The conduction band of Ga0.878In0.122As0.113Sb0.887 lies approximately 0.58 eV above its valence band. Mn2As4H32S16N8's band gap is 2.31 eV. The valence and conduction bands of RhAs2 are separated by around 1.15 eV. SrCr2As2 is metallic, so its band gap is 0 eV. SiAs possesses a band gap of 1.45 eV. What is the band gap of LiZnAs? It is 1.51 eV.